With a band gap of about 3.45 eV, Li₂In₂GeS₆ is a wide-gap material.

Take the band gap of Li₂RuO₃ to be 0.11 eV.